Measured properties

K3NdSi6O15 (Pbam) was studied experimentally, and its unit cell equals a = 14.984 Å, b = 16.011 Å, c = 7.276 Å, 17.46 Å³ per atom.
As measured, Ti0.138Zr0.128Hf0.238Mo0.374Cr0.101Co0.021 (P63/mmc, hexagonal C14 Laves phase) is found to have a unit cell of a = 5.305 Å, c = 8.56 Å.
Bi2Se3 (R-3m, tetradymite, hexagonal setting) was studied experimentally, and its unit cell equals a = 4.139 Å, c = 28.634 Å.
CaC6 (R-3m, polycrystal) was studied experimentally, and its unit cell equals a = 4.324 Å.
In0.832Pd2.392Cu0.776 (I4/mmm) was studied experimentally, and its unit cell equals a = 4.13 Å.
As measured, V2O5 (Pmmn, powder, 12 K) is found to have a unit cell of b = 11.523 Å.
As measured, BH2C3IN2F2 (C2/c, 295 K) is found to have a unit cell of 15.42 Å³ per atom.
As measured, Cs3Au2Br11 (P21/c) is found to have a unit cell of 35.62 Å³ per atom.
CdSnP2 (I-42d) was studied experimentally, and its unit cell equals a = 5.9 Å, c = 11.513 Å.
H9C6SNO5 (P21, 293 K) was studied experimentally, and its unit cell equals 9.53 Å³ per atom.
As measured, C5H4BO3N2F3 (Pca21, 173 K) is found to have a unit cell of a = 11.996 Å, b = 6.048 Å, c = 11.156 Å, 11.24 Å³ per atom.
As measured, BaCo2As2 (I4/mmm, powder, ThCr2Si2-type body-centered tetragonal, 300 K) is found to have a unit cell of a = 3.954 Å, c = 12.641 Å.
MgCr2O4 (Fd-3m, powder, cubic spinel, 300 K) was studied experimentally, and its unit cell equals a = 8.335 Å.
As4S3 (Pnma) was studied experimentally, and its unit cell equals a = 9.12 Å, b = 7.99 Å, c = 10.1 Å, 26.28 Å³ per atom.
LaPb3 (Pm-3m) was studied experimentally, and its unit cell equals a = 4.905 Å.
VCu2HO5 (P212121, 293 K) was studied experimentally, and its unit cell equals a = 6.053 Å, b = 8.56 Å, c = 14.963 Å, 10.77 Å³ per atom.
Er2TiAl3 (R-3m, powder, 295 K) was studied experimentally, and its unit cell equals c = 13.443 Å.
As measured, TeO2 (Pbca) is found to have a unit cell of a = 5.464 Å, b = 5.607 Å, c = 12.035 Å, 15.36 Å³ per atom.
As measured, Y0.2La0.2Nd0.2Sm0.2Gd0.2B6 (Pm-3m, cubic CaB6-type) is found to have a unit cell of a = 4.132 Å.
As measured, NdVO3 (Pnma) is found to have a unit cell of b = 7.74 Å.
As measured, Nb3Pt0.1Rh0.9 (Pm-3n) is found to have a unit cell of a = 5.134 Å.
Rb2HgF4 (I4/mmm) was studied experimentally, and its unit cell equals a = 4.556 Å.
SrTiGeO5 (P21/c, powder, 298 K) was studied experimentally, and its unit cell equals b = 9.075 Å.
C6H5CdN8 (P-1, 293 K) was studied experimentally, and its unit cell equals 11.77 Å³ per atom.